K3Ta3Si2O13 is known to have a band gap of 4.1 eV.

The valence and conduction bands of RbNdTa2O7 are separated by 4.54 eV.

For Zn0.76Ga0.24N0.24O0.76, Eg = 2.83 eV.

The valence and conduction bands of SnB2O3F2 are separated by 5.1 eV.